Ti2AlN (P63/mmc, 295 K) by measurement -> resistivity 39 μΩ cm
Ba2YCu3O7 (Pmmm, in the basal plane, 300 K) by measurement -> resistivity 165 μΩ cm
Cr2GeC (P63/mmc, film, 295 K) by measurement -> resistivity 66 μΩ cm
Hf (P63/mmc, polycrystal, 293 K) by measurement -> resistivity 33 μΩ cm
SrRuO3 (Pnma, film, 100 nm, perovskite, 297 K) by measurement -> resistivity 203 μΩ cm
RhSi (Pnma, film, orthorhombic B31 (MnP type), 300 K) by measurement -> resistivity 109 μΩ cm
Er2Al3Si2 (C2/m, 298 K) by measurement -> resistivity 19 μΩ cm
CsNi2Se2 (I4/mmm, in the basal plane, 300 K) by measurement -> resistivity 204 μΩ cm